Some typical values of the band gap are 1.57 eV for BaCu2Ge0.3Sn0.7Se4, 1.99 eV for Zn0.33Cd0.67Se, 2.7 eV for YVSe₂O₈, 1.42 eV for CuGaSnSe₄, 0 eV for Ti₃Se₄ and 1.93 eV for KPAuSe₃.